The band gap of BaAlBO3F2 is 7.52 eV.

NaSb3F10 is a wide-gap material whose band gap is 5.0 eV.

Consider NdSF, which has a band gap of 2.6 eV.

For PbVO2(SeO3)F, $E_g$ = 2.69 eV.

The accepted value for the band gap of Zn2NF is around 2.8 eV.

Take the band gap of C28H20F4N6 to be around 0.81 eV.